Reported measurements

composition & method & linear thermal expansion coefficient [10⁻⁶/K] \\
\hline
Ga2O3 (C2/m, powder, along c, 295 K) & experiment & 4.24 \\
KClO4 (Pnma, 298 K) & experiment & 51 \\
Zr2SeC (P63/mmc, polycrystal, in the basal plane, 295 to 873 K) & experiment & 9.36 \\
FeS2 (Pa-3, powder, 283 to 338 K) & experiment & 9.25 \\